Experimental results

| composition | value [% of bulk (110) layer spacing], lab-measured |
|---|---|
| AlNi (Pm-3m, (110) face): Relaxation of the top-layer Al rows at the clean (110) surface of a thick NiAl crystal, along the surface normal, relative to the bulk-terminated position; positive is outward, so Al moves toward the vacuum by 5.5% of the bulk layer spacing | 5.5 |